Experimental results

- Pr2MgIrO6 (P21/c, roughly, of the Ir moments, by magnetic susceptibility, on a polycrystal, for Ir): Néel temperature (lab-measured) 14 K
- HoSi2Pd2 (I4/mmm, by magnetic susceptibility and magnetisation): Néel temperature (lab-measured) 5.8 K
- SrMnO3 (P63/mmc): Néel temperature (lab-measured) 278 K
- KFeO2 (Pbca, roughly, by neutron diffraction, on a powder): Néel temperature (lab-measured) 1000 K
- LiFeSi2O6 (P21/c, by muon-spin relaxation, on small single crystals): Néel temperature (lab-measured) 18 K
- CeSi (Pnma, on a polycrystal): Néel temperature (lab-measured) 5.6 K
- NpB2C (R-3m, by magnetic susceptibility, on a polycrystal): Néel temperature (lab-measured) 68 K
- Fe3PO4O3 (R3m, by heat capacity and magnetisation, on a polycrystal): Néel temperature (lab-measured) 163 K